[measured] EuAgAs (P63/mmc, roughly, in the basal plane, from the magnetic susceptibility, on a single crystal): Curie-Weiss temperature = 10.4 K
[measured] CsEuBr3 (Pnma, from the magnetic susceptibility, on a powder or polycrystal): Curie-Weiss temperature = -4.57 K
[measured] K2MnSe2O6 (R-3m, along c, from the magnetic susceptibility, on a single crystal): Curie-Weiss temperature = -25.7 K
[measured] EuAl2Ge2 (P-3m1, along c, from the magnetic susceptibility, on a single crystal): Curie-Weiss temperature = 21.9 K
[measured] Li2MnO3 (C2/m, from the magnetic susceptibility, on a polycrystal): Curie-Weiss temperature = -44 K
[measured] GdP (Fm-3m): Curie-Weiss temperature = 4 K
[measured] ZnCr2Se4 (Fd-3m, from the magnetic susceptibility): Curie-Weiss temperature = 90 K
[measured] Ce (Fm-3m, from the magnetic susceptibility, though another reported value is -9 K): Curie-Weiss temperature = -50 K
[measured] FeAgO2 (R-3m, from the magnetic susceptibility, on a polycrystal): Curie-Weiss temperature = -139 K
[measured] PrAgSb2 (P4/nmm, from the magnetic susceptibility, on a single crystal): Curie-Weiss temperature = -7.2 K
[measured] TbPtIn (P-62m, give or take 3.1, along c, from the magnetic susceptibility, on a single crystal): Curie-Weiss temperature = 29.2 K
[measured] Ni2ScSbO6 (R3, from the magnetic susceptibility, on a powder): Curie-Weiss temperature = -120 K